Measured properties

compound & method & unit cell \\
\hline
BeH8N2F4 (Pna21) & experiment & a = 15.105 Å, b = 5.91 Å, c = 10.482 Å, 7.80 Å³ per atom \\
Co3BO5 (Pbam) & experiment & a = 9.275 Å, b = 12.146 Å, c = 3.026 Å, 9.47 Å³ per atom \\
Ge0.8Sn0.2Te (R3m) & experiment & c = 10.703 Å \\
FeAsS (P21/c) & experiment & 14.37 Å³ per atom \\